Some typical values of the band gap are 0.54 eV for SnBi2S4, 2.0 eV for LiEuAsS3, 3.44 eV for CdGa2S4, 1.67 eV for KSbS2, 1.44 eV for RbCuZrS3 and 2.5 eV for Zn0.07Cd0.93S.